What is the band gap of BiRh? It has none, as it is a metal.

RhSn2 is a metal (E_g = 0 eV).

What is the band gap of Rh3La7? It has none, as it is a metal.

Another example is RhSeCl, with a band gap of 1.4 eV.